The bandgap of Na3C3N3O3 is about 5.06 eV.

NaScTe2 has a 1.2 eV bandgap.

NaAsSe2 exhibits a bandgap of about 1.87 eV.

Na0.3K0.7Ag2PS4 has a bandgap of 2.89 eV.

E_g(Na2IrO3) = 0.42 eV.

The bandgap in NaBr amounts to approximately 7.5 eV.